Values from experiment

- Fe2P (P-62m): Largest As fraction x up to which Fe2P1-xAsx stays a continuous solid solution with the hexagonal Fe2P structure; as x rises, a and the cell volume increase and c contracts, with As preferring the 2c site: value (measured) 0.65 As fraction x of the P sites